Ga2Te5 (I4/m): Solubility limit of In on the Ga site of tetragonal Ga2Te5: the structure stays homogeneous as Ga2-xInxTe5 for x below this value (up to about 20% of the Ga atoms replaced by In) by measurement -> value 0.4 x in Ga2-xInxTe5